The band gap of Ca5(PO4)2(SiO4) is 5.16 eV.

For barium zirconium oxide, the band gap is around 5.3 eV.

ScV0.5P0.5O4 is known to have a band gap of 3.46 eV.

How wide is the band gap in samarium ferrite? It's around 2.06 eV.

The valence and conduction bands of lanthanum aluminium oxide are separated by about 5.6 eV.

The band gap of Hg2Ta2O7 is 1.8 eV.